Laboratory data

- C4H10N2O4 (P212121): Initial change in wavenumber per GPa of hydrostatic pressure of the 3385 cm-1 Raman mode (assigned to asymmetric NH2 stretching) of L-asparagine monohydrate (linear term of a quadratic fit with +0.6 cm-1/GPa2, spanning transitions reported at about 0.1, 0.6 and 1.3 GPa; negative = softening): value (measured) -7.9 cm-1/GPa
- Bi2Se3 (R-3m, rhombohedral tetradymite, 300 K): Eg(2), from ambient pressure: value (measured) 4.1 cm-1/GPa
- MgTiO3 (R-3, powder, 295 K): Pressure slope of the Raman mode at 327 cm-1 (TiO6 translation, assigned Ag by the authors), linear fit from 0 to 12 GPa; positive means the frequency rises on compression: value (measured) 2.233 cm-1/GPa
- CuBiSeO (P4/nmm, powder): Pressure slope of the frequency of the upper A1g Raman mode of BiCuSeO (176.0 cm-1 at ambient pressure); positive means that the mode stiffens on compression: value (measured) 1.35 cm-1/GPa
- SmCrO3 (Pnma, polycrystal): pressure coefficient of the Ag(1) Cr-O antistretching Raman mode: value (measured) 5.72 cm-1/GPa
- HfSiO4 (I41/amd, powder, 295 K): Pressure derivative dν/dP of hafnon's highest Raman mode, the B1g antisymmetric Si-O stretch at 1021.5 cm-1, linear fit below 20.6 GPa at room temperature; positive means the mode stiffens on compression (no pressure medium, so not strictly hydrostatic): value (measured) 4.6 cm-1/GPa
- MgTiO3 (R-3): Pressure slope of the highest Raman mode, the Ag Ti-O stretch near 714 cm-1; the frequency rises on compression, data to 27 GPa at room temperature: value (measured) 3.1 cm-1/GPa
- LuCrO3 (Pnma, powder): Pressure slope (linear fit) of the Raman frequency of the Ag(1) Cr-O antistretching mode of LuCrO3, hydrostatic pressure up to about 20 GPa; positive means the mode stiffens on compression: value (measured) 4.2 cm-1/GPa
- MgTiO3 (R-3, powder): Pressure slope of the highest Raman mode, Ag at 714 cm-1 (Ti-O stretch); the frequency rises on compression, linear fit to 31 GPa at room temperature: value (measured) 3.429 cm-1/GPa
- Zn0.982Fe0.018Se (F-43m, zinc-blende, 298 K): TO, linear term at zero pressure: value (measured) 5.56 cm-1/GPa
- Ga2S3 (Cc, powder): Zero-pressure slope with hydrostatic pressure of the A'(12) Ga-S stretching Raman mode at 388 cm-1 (linear term of a quadratic fit; positive means it stiffens on compression): value (measured) 5.4 cm-1/GPa
- TiO2 (P42/mnm, doped, rutile, 10 K): O-H stretch of interstitial H+, uniaxial stress tensor component parallel to the O-H bond: value (measured) -65 cm-1/GPa
- C (P63/mmc, graphite): E2g G peak, lower reported value: value (measured) 4.1 cm-1/GPa
- GeO2 (P3221, powder): Pressure slope of the frequency of the 122 cm-1 E Raman mode of quartz-type GeO2 (positive = stiffens under compression): value (measured) 3.1 cm-1/GPa
- PbWO4 (I41/a, scheelite, 300 K): T(Bg) at 58 cm-1: value (measured) -1.1 cm-1/GPa
- ZrSiS (P4/nmm, tetragonal PbFCl-type): A1g(1) at 210 cm-1: value (measured) 2.71 cm-1/GPa
- ScVO4 (I41/amd, powder): Pressure coefficient dω/dP of the R(Eg) VO4 rotational Raman mode (304.8 cm-1 at ambient pressure) of zircon-type ScVO4, hydrostatic compression to about 8 GPa; positive means the frequency rises with pressure: value (measured) 6.28 cm-1/GPa
- ZnCr2Se4 (Fd-3m, cubic normal spinel, 300 K): T1u infrared mode (1), highest-frequency TO mode: value (measured) 3.68 cm-1/GPa
- Bi2Se3 (R-3m): Hydrostatic pressure coefficient of the A1g(1) Raman mode at 5.0 GPa (88.3 cm-1 there), still in the rhombohedral phase, room temperature; positive means the mode stiffens under compression: value (measured) 1.98 cm-1/GPa
- LuCrO3 (Pnma, powder, orthorhombic perovskite, 300 K): Ag(7) R-O vibration mode: value (measured) 1.39 cm-1/GPa
- C4H10N2O4 (P212121): Rise in wavenumber per GPa of hydrostatic pressure of the 98 cm-1 Raman lattice mode of L-asparagine monohydrate (linear fit below 2.1 GPa, a range that spans transitions reported at about 0.1, 0.6 and 1.3 GPa; positive = stiffening): value (measured) 5 cm-1/GPa
- NaFe2As2 (I4/mmm, ThCr2Si2-type tetragonal, 300 K): B1g, T phase: value (measured) 17 cm-1/GPa
- Sb2Te3 (R-3m, powder, rhombohedral (phase I)): A1g(1), linear coefficient at P=0: value (measured) 4.42 cm-1/GPa
- SmCrO3 (Pnma, powder, orthorhombic perovskite, 300 K): Ag(7) R-O vibration mode: value (measured) 0.31 cm-1/GPa
- Cd(GaS2)2 (I-4, 295 K): Zero-pressure slope with hydrostatic pressure of the B(TO) Raman mode at 164 cm-1, linear term of a quadratic fit; negative means softening on compression: value (measured) -0.3 cm-1/GPa
- ScVO4 (I41/amd, powder): Pressure coefficient dω/dP of the T(B1g) translational Raman mode (180.5 cm-1 at ambient pressure) of zircon-type ScVO4, hydrostatic compression to about 8 GPa; positive means the frequency rises with pressure: value (measured) 2.42 cm-1/GPa
- InN (P63mc, film, 295 K): Slope of the E2(high) zone-centre phonon frequency (492.7 cm-1 at zero pressure) with hydrostatic pressure, linear fit below 8 GPa (positive: stiffens on compression): value (measured) 5.07 cm-1/GPa
- WS2 (P63/mmc, nanostructure, 300 K): Linear pressure coefficient up to 20 GPa of the in-plane Raman E2g mode (360.0 cm-1 at ambient pressure), measured on multiwall WS2 nanotubes rather than a flat crystal and without a pressure medium; positive means the mode hardens with pressure; uncertainty 0.05 cm-1/GPa: value (measured) 1.05 cm-1/GPa
- AlN (P63mc, wurtzite, 300 K): E2(low) linear coefficient, run 2 (methanol-ethanol medium): value (measured) 0.05 cm-1/GPa
- TiTa2O7 (C2/m, powder, monoclinic 3x3 shear ReO3 structure, 300 K): 895 cm-1 Ta-O mode (unit implied): value (measured) 5.52 cm-1/GPa
- GaCuO2 (R-3m, 3-layer polytype): Pressure coefficient dω/dP of the Raman-active Eg mode (368 cm-1 at ambient pressure) of delafossite CuGaO2; positive means the mode stiffens under compression: value (measured) 2.78 cm-1/GPa
- GdMnO3 (Pnma, powder, orthorhombic perovskite, 300 K): B2g mode at 326 cm-1, 0-20 GPa: value (measured) 1.9 cm-1/GPa